The valence and conduction bands of InS are separated by about 1.9 eV.

The band gap in Pb9Sb22S42 amounts to around 1.48 eV.

Cu2SrSiS4 has a wider band gap (3.04 eV) than Zn0.1Cd0.9Te0.1S0.9 (2.16 eV).

What is the band gap of Ag8GeS6? It is approximately 1.39 eV.

Cu6PS5Cl possesses a band gap of 2.22 eV.

For CeTmS3, E_g = 1.3 eV.

It takes about 2.4 eV to lift an electron across the band gap of NaIn5S8.

SnS1.76Se0.24 possesses a band gap of approximately 1.95 eV.

The band gap in CdGa2S2Se2 amounts to approximately 2.67 eV.